Consider Hg2GeTe4, which has a band gap of 0.4 eV.

It takes about 0.14 eV to lift an electron across the band gap of KHgAs.

Cs4HgSe4HO0.5 and HgI2 (tetragonal) have band gaps of 1.7 and 2.13 eV, respectively.

It takes 2.43 eV to lift an electron across the band gap of Hg3AsS4Br.

What is the band gap of Hg2Cl2? It is approximately 3.5 eV.

Hg2Mg is a metal (E_g = 0 eV).

Hg5Tl7 is a metal (E_g = 0 eV).

CsHgGdSe3 (E_g = 2.54 eV) is a semiconductor.

The band gap of KHg2 is 0 eV, as it is metallic.